Ca4Al2O6Fe2As2 is a metal, with no band gap.

CsIn0.33W1.67O6 is a wide-gap material. Its band gap is approximately 3.5 eV.

With a band gap of around 3.79 eV, ytterbium vanadate (YbVO4) is a wide-gap material.

BaGeOS2 has a band gap of approximately 4.43 eV.

Zn0.4Mg0.6WO4 is a wide-gap material whose band gap is 4.76 eV.

Another example is Pb2V3Se5O18, with a band gap of 3.14 eV.